Some typical values of the band-gap energy are 1.45 eV for RbCu2VS4, 2.24 eV for Cu0.675Ga0.62Ge0.365S2, 2.79 eV for K2Au4CdS4, 3.14 eV for Sr3Sc2Cu2S2O5, 3.9 eV for K2ZnS2, 1.65 eV for Zr0.8Ti0.2S3, 2.4 eV for Pb3P2S8, 2.42 eV for CdS (wurtzite), 1.2 eV for Cu2S (chalcocite) and 2.0 eV for Ce2S3.